Tl₂InGaTe₄ has a band gap of around 0.88 eV. PbGa₂S₄ is known to have a band gap of about 2.38 eV. The conduction band of Ga0.5In0.5As lies about 0.72 eV above its valence band. GaCuO₂ (Pna21) exhibits a band gap of 1.47 eV. Take the band gap of Ga2.25As0.75Se2.25 to be 1.7 eV. The band gap of Ga₂S₃ is 2.84 eV. The band gap of Sr₂GaSbO₆ is 3.83 eV. How wide is the band gap in MgGa₂Se₄ (I-4)? It's approximately 2.96 eV. Ga₃Zr has a band gap of 0 eV. It is a metal. The band gap of Ga0.2In1.8Se3 is 1.98 eV.